Ge0.825Sn0.175
Band gap: 0.38 eV

SrCdGeS₄
Band gap: 2.6 eV

Ca₃Ir₄Ge₄
Band gap: 0 eV

NdAl₄Ge₂Au
Band gap: 0 eV